The forbidden gap of AgCd₂GaSe₄ is about 1.7 eV.

What is the forbidden gap of SnS1.6Se0.4? It is 1.9 eV.

RbAgSe₄ is a semiconductor. Its forbidden gap is about 1.58 eV.

Niobium triselenide has no forbidden gap: it is a metal.

How wide is the forbidden gap in Cs₂SnP₂Se₆? It's around 2.06 eV.

RbSc(SeO₃)₂ has a 4.9 eV forbidden gap.